Going from Cs3Sb2Br9 to Gd4GaSbS9, the band gap rises from 2.36 eV to 2.41 eV. For YbFe4Sb12, the band gap is zero. Ba2As1.25Sb0.75S5 is a semiconductor with a band gap of about 1.82 eV.